Band gap
- CaV2O4: 0.07 eV
- Nb0.78Ta0.22CuO3: 1.97 eV
- ZnTiO3: 3.1 eV
- Mg3Al2Si3O12: 8.7 eV
- SrLa4Ti4O15: 3.82 eV
- BiCuSO: 1.07 eV
- Ti(SnO2)2: 1.5 eV
- Sr2YNbO6: 3.9 eV
- CeSbSe2O: 0.6 eV
- Ba2LaBiO6: 1.6 eV